TlPb2Br0.5I4.5
Band gap: 2.39 eV

TlGaSn2Se6
Band gap: 1.86 eV

Tl5Te3
Band gap: 0 eV

Tl2S
Band gap: 1.2 eV

Tl2TeBr6
Band gap: 2.06 eV

CuTlTe2
Band gap: 0.9 eV